Thallium monoselenide (E_g = 0.74 eV) is a semiconductor.

How wide is the forbidden gap in Tl₂SnS₃? It's 1.44 eV.

The forbidden gap is 1.6 eV in Tl₂Mn₂O₇, against 1.23 eV in TlBiP₂Se₆.